PbBi₂Se₄
Forbidden gap: 0.32 eV

Cs3Bi1.2Sb0.8Br9
Forbidden gap: 2.47 eV

LaBiFe₂O₆
Forbidden gap: 2.17 eV

Bi0.6Sb1.4Te3
Forbidden gap: 0.18 eV

Bi2Te2.1Se0.9
Forbidden gap: 0.33 eV

BiCuOS0.5Se0.5
Forbidden gap: 0.89 eV